What is the bandgap of CuAl0.75Ga0.25O2? It is approximately 3.17 eV. KZrCuSe₃ is characterized by a bandgap of approximately 0.9 eV.